How wide is the band gap in BiAgOS? It's 1.5 eV.

Bi2InTaO7 is characterized by a band gap of about 2.81 eV.